LuRh₄B₄ is a metal, with no band gap.

LaRhSi has no band gap: it is a metal.

U₂SnRh₂ is a metal, with no band gap.

LaRh₃B is metallic, so its band gap is 0 eV.

The band gap of NpRh₃ is 0 eV, as it is metallic.

NpRh₂Sn is metallic, so its band gap is 0 eV.

What is the band gap of Ce₅Rh₄? It has none, as it is a metal.

What is the band gap of Ce₂Rh₃Si₅? It has none, as it is a metal.

The band gap of MoRh₂ is 0 eV, as it is metallic.

CeRhIn₅ has a band gap of 0 eV. It is a metal.